{"formula": "SnTe (Fm-3m): Solubility limit of Cu added to Sn-deficient Sn0.99Te (about 0.5 at% cation vacancies), annealed at 820 K; a second phase appears at higher Cu content", "source": "measured", "value [at% Cu]": 0.15}